Values from experiment

[lab-measured] Cu2ZnSnS4 (I-4, 295 K): thermal conductivity = 5.1 W/(m K)
[lab-measured] BaGa4Se7 (Pc, along c, 298 K): thermal conductivity = 0.56 W/(m K)
[lab-measured] HfCoSb (F-43m, 300 K): thermal conductivity = 17 W/(m K)
[lab-measured] MoSe2 (P63/mmc, along c, 295 K): thermal conductivity = 2.5 W/(m K)
[lab-measured] CuBiS2 (Pnma, 300 K): thermal conductivity = 0.5 W/(m K)
[lab-measured] MgScAlO4 (R-3m, 295 K): thermal conductivity = 4.2 W/(m K)
[lab-measured] Cu3SbS4 (I-42m, polycrystal, 300 K): thermal conductivity = 3.96 W/(m K)
[lab-measured] Bi2S3 (Pnma, polycrystal, along a, 295 K): thermal conductivity = 0.9 W/(m K)
[lab-measured] ZnCd2Se3 (P63mc, 295 K): thermal conductivity = 2.449 W/(m K)
[lab-measured] PbSe (Fm-3m, 300 K): thermal conductivity = 1.6 W/(m K)
[lab-measured] Pb0.5Sn0.5Te0.6Se0.4 (Fm-3m, subtracted, 295 K): thermal conductivity = 0.5 W/(m K)
[lab-measured] NiO (R-3m, 300 K): thermal conductivity = 30 W/(m K)